BaCdGeSe4's band gap is around 1.77 eV.

CsHfCuSe3 is known to have a band gap of 1.2 eV.

What is the band gap of Sb2Se1.5Te1.5? It is 0.09 eV.

CsCu5Se3 is a semiconductor whose band gap is 1.4 eV.